The band gap is 0 eV for NbMg2 and 0 eV for Nb3In.